Experimental results

By experiment, one obtains for Yb3In3Ge2Au (P-62m, 293 K) a unit cell of a = 7.32 Å, c = 4.42 Å, 22.8 Å³ per atom.
By experiment, one obtains for Ta4Te16Pd3 (C2/m) a unit cell of 26.3 Å³ per atom.
By experiment, one obtains for LaAuSb2 (P4/nmm, powder, tetragonal ZrCuSi2 type) a unit cell of a = 4.43 Å, c = 10.47 Å.
By experiment, one obtains for Fe0.15Bi2Se3 (R-3m, doped, rhombohedral tetradymite, hexagonal setting, 300 K) a unit cell of a = 4.14 Å, c = 28.64 Å.
By experiment, one obtains for CsCdBr3 (Pm-3m) a unit cell of a = 5.33 Å, 30.3 Å³ per atom.
Measurements on Mo (Im-3m, body-centred cubic) yield a unit cell of a = 3.15 Å.
Measurements on TiBr3 (R-3) yield a unit cell of a = 6.48 Å, c = 18.63 Å, 28.2 Å³ per atom.
By experiment, one obtains for Sb6Te5Se4 (R-3m) a unit cell of a = 4.16 Å, c = 29.79 Å.
By experiment, one obtains for CuSiH8O4F6 (P21/c, 296 K) a unit cell of 8.9 Å³ per atom.
Measurements on LiUF6 (R-3, 100 K) yield a unit cell of c = 14.27 Å.
By experiment, one obtains for Li7NbN4 (Pa-3) a unit cell of a = 9.83 Å, 9.9 Å³ per atom.
By experiment, one obtains for MnRh2Pb (Fm-3m) a unit cell of a = 6.27 Å, 15.4 Å³ per atom.
By experiment, one obtains for PrNi (Cmcm) a unit cell of a = 3.83 Å, b = 10.54 Å, c = 4.37 Å, 22.1 Å³ per atom.
Measurements on TiAl(CrC)2 (P63/mmc, powder, 295 K) yield a unit cell of a = 2.93 Å, c = 17.87 Å.
By experiment, one obtains for AgAs0.7Sb0.3S2 (Fm-3m) a unit cell of a = 5.57 Å.
By experiment, one obtains for GdH2C4O6 (P-1, 299 K) a unit cell of 11.4 Å³ per atom.